CaMnO3 (Pnma): Ordered magnetic moment per Mn atom in the G-type antiferromagnetic ground state of undoped CaMnO3 (each Mn antiparallel to its six nearest Mn neighbours, spins along c of Pnma) | measured | value 2.84 muB
CoPt3 (Pm-3m): Magnetic moment induced on each Pt atom, parallel to the Co moments, in ferromagnetic, chemically ordered (L1_2) CoPt3 | measured | value 0.26 muB
LaCrO3 (Pnma, powder): Ordered moment per Cr atom in the G-type antiferromagnetic state of LaCrO3 (each Cr antiparallel to its six Cr neighbours), uncertainty 0.2 muB, experimental value quoted from Koehler and Wollan 1957 | measured | value 2.8 muB
Fe3Ge (P63/mmc): Ordered magnetic moment per Fe atom in the ferromagnetic state (Fe spins parallel) of hexagonal D019 Fe3Ge | measured | value 2 muB
CrTe (P63/mmc, 25 K): Orbital moment per Cr atom in ferromagnetic CrTe at 25 K, from XMCD sum rules, uncertainty 0.01 muB | measured | value 0.01 muB
Mn3Sn (P63/mmc, powder, 5 K): Antiferromagnetic (in-plane) component of the ordered moment per Mn/Fe atom, averaged over the site, at 5 K in canted Mn2.2Fe0.8Sn (26.7% of the Mn replaced by Fe) | measured | value 2.23 muB
Fe (Im-3m, polycrystal, 8 K): Local magnetic moment on a substitutional Cr atom in Fe-rich bcc Fe-Cr (one value reported for a study of alloys with 1 to 15 at.% Cr), by magnetic neutron diffuse scattering at 8 K; negative means antiparallel to the Fe moments | measured | value -0.8 muB
Na2Mn3Cl8 (R-3m, powder, 0.4 K): Approximate saturation magnetisation per Mn atom at 0.4 K, with the spins driven parallel by an applied field | measured | value 5 muB
CrTe2 (P-3m1): Measured magnetic moment per CrTe2 formula unit in the ferromagnetic state (all Cr spins parallel) of bulk 1T-CrTe2 | measured | value 1.7 muB
MnNiGe (Pnma, powder, 10 K): Ordered moment per Mn atom in helical antiferromagnetic, Fe-doped MnNi0.75Fe0.25Ge (Pnma) compressed by 6 kbar of hydrostatic pressure, at 10 K; the same alloy has 3.09 muB at ambient pressure and 1.5 K | measured | value 3.02 muB
NiCO3 (R-3c, powder, 4.5 K): Ordered moment per Ni atom at 4.5 K (antiferromagnetic component, +/-0.039), with spins parallel within each Ni plane, alternating in sign from one plane to the next along c, and lying perpendicular to c | measured | value 1.903 muB
Fe2As (P4/nmm): Size of the ordered moment per atom on the tetrahedral Fe1 site in the antiferromagnetic state (ferromagnetic Fe trilayers alternating in sign along c); temperature not given in the source, so it may lie below the low-temperature value | measured | value 0.95 muB
CsCoCl3 (P63/mmc): Ordered moment per Co atom, extrapolated to 0 K, in the antiferromagnetic state with spins along c alternating in sign from one Co plane to the next | measured | value 3.11 muB
Fe (Im-3m): Local magnetic moment on a dilute Co solute atom in bcc iron, uncertainty 0.1 muB (positive means parallel to the Fe moments) | measured | value 1.9 muB
SrCoO3 (Pm-3m): Saturation moment per formula unit in the ferromagnetic state (Co spins parallel, easy axis [111]) | measured | value 2.5 muB
CrSBr (Pmmn, powder, 1.8 K): Ordered moment per Cr atom that develops in bulk CrSBr on going from the paramagnet to the A-type antiferromagnet (spins parallel within each van der Waals layer, reversed between layers), measured at 1.8 K | measured | value 3.09 muB